Gap
- platinum diarsenide (PtAs₂): 0.5 eV
- Cd3As1.32P0.68: 0.23 eV
- germanium diarsenide (GeAs₂): 1.06 eV
- Ba₂AsSbSe₅: 1.43 eV